K10Zn4Ge4S17
Band-gap energy: 3.34 eV

ZnS0.5Te0.5
Band-gap energy: 2.36 eV

Zn(OH)F
Band-gap energy: 3.6 eV

Zn(IO3)2
Band-gap energy: 3.9 eV

Cd0.37Zn0.63Se
Band-gap energy: 2.23 eV

Ni21Zr8
Band-gap energy: 0 eV